ThGa2 is a metal (E_g = 0 eV). The band gap of KThCuS3 is around 2.95 eV.